Experimental results

formula	unit cell (measured)
BeAl2O4 (Pnma)	a = 9.404 Å, b = 5.476 Å, c = 4.427 Å, 8.14 Å³ per atom
Cd2Re2O7 (Fd-3m, cubic pyrochlore)	a = 10.219 Å